The valence and conduction bands of Hf0.3Ti0.7Se2 are separated by 0.1 eV.

Ti₃Al has no band gap: it is a metal.